Values from experiment

## NaAg3O2 (Ibam)
Lab-measured results
unit cell: a = 6.159 Å, b = 10.439 Å, c = 5.972 Å, 16.00 Å³ per atom